The band gap in Ag₃AuTe₂ amounts to 0.58 eV. For Ag₆Ge₁₀P₁₂, Eg = 0.76 eV. AgBiO₃ is characterized by a band gap of around 0.87 eV. How wide is the band gap in Ag₂S (monoclinic)? It's about 1.0 eV.